CrAg(PS3)2
Band gap: 1.32 eV

terbium chromite
Band gap: 3.27 eV

Cr3B2
Band gap: 0 eV

neodymium orthochromite
Band gap: 3.1 eV